| Material | Forbidden gap (eV) |
|---|---|
| manganese chromite (MnCr2O4) | 2.5 |
| Ba2Sb2O2S3 | 2.78 |